RuO₂ has a bandgap of 0 eV. It is a metal. How wide is the bandgap in LaVO₃? It's 1.1 eV.